Some typical values of the bandgap are 1.9 eV for AgInS2 (chalcopyrite), 2.78 eV for K2Au2SnS4, 1.35 eV for Li2NiSn3S8 and 2.53 eV for SmSF.